Values from experiment

## FeSO3 (R-3)
Measured results
unit cell: a = 12.75 Å, c = 7.84 Å, 12.3 Å³ per atom